Laboratory data

| composition | standard entropy [J/(mol K)], measured |
|---|---|
| CuO (C2/c, 298.15 K) | 43 |
| NaAlSi3O8 (P-1, 298.15 K) | 207 |
| FeSe2 (Pnnm, 298.15 K) | 87 |
| CH2N4 (P1, 298.15 K) | 96 |
| ZnWO4 (P2/c, 298.15 K) | 119 |
| Zn0.82Co0.18O (P63mc, 298.15 K) | 45 |
| CoSO4 (Cmcm, 298.15 K) | 118 |
| CaAl2SiO6 (C2/c, 298.15 K) | 135 |
| BaH4(ClO)2 (P21/c, 295 K) | 203 |
| MgCl2 (R-3m, 298.15 K) | 90 |
| LaF3 (P-3c1, 298.15 K) | 107 |
| Bi4Se3 (R-3m, powder, 298 K) | 391 |
| FeAl2O4 (Fd-3m, polycrystal, 298.15 K) | 114 |
| Tb(HO)3 (P63/m, 298.15 K) | 128 |
| Mg3Al2Si3O12 (Ia-3d, 298.15 K) | 266 |
| Sb2Te3 (R-3m, 298 K) | 248 |
| Sc2O3 (Ia-3, 298.15 K) | 77 |
| Y2BaCuO5 (Pnma, ceramic, orthorhombic Pnma, 298 K) | 209 |
| Ag2S (P21/c, 298.15 K) | 140 |
| Cs2U(MoO5)2 (Pbca, powder, 298.15 K) | 394 |
| Sr(NO3)2 (Pa-3, 298.15 K) | 195 |
| MgSiO3 (P21/c, 298.15 K) | 68 |
| In2Se3 (R3m, 298.15 K) | 203 |
| AlCl3 (C2/m, 298.15 K) | 109 |